Reported measurements

composition, source, value [1e22 V/m2]
"Nb3In (Pm-3n, polycrystal, 295 K): Magnitude of the electric field gradient Vzz at a dilute Ta impurity on the Nb site of Nb3In at 295 K (main site fraction; 181Ta probe formed by decay of 181Hf, with Hf replacing about 0.1 at.% of the Nb)", measured, 1.116